The band gap is 4.43 eV for BaMoO4, 3.39 eV for MoH2Te2O8, 1.6 eV for VMoO5 and 2.2 eV for CsTaN2.